Table 6. Band gap of some solids
Material	$E_g$ (eV)
SrCuSF	3.1
CuGe₂P₃	0.9
copper cadmium germanium selenide (Cu₂CdGeSe₄)	1.2
Cu₃AsS₄	1.24
SrLaCuS₃	1.86
NaCu₂O₂	2.25